$E_g$(YNbO₄) = 4.4 eV.

The gap of KTa0.5Nb0.5O3 is around 3.6 eV.

NbTe₂ has no gap: it is a metal.

Os₂Nb is a metal ($E_g$ = 0 eV).

How wide is the gap in CsLa₂Ti₂NbO₁₀? It's approximately 3.85 eV.

Nb is a metallic conductor, and has no gap.